MgSiO3 is an insulator whose bandgap is about 8.8 eV. Mg3N2 is known to have a bandgap of about 2.8 eV. Mg3(VO4)2 has a 3.85 eV bandgap. CeMg2Cu9 is metallic, so its bandgap is 0 eV.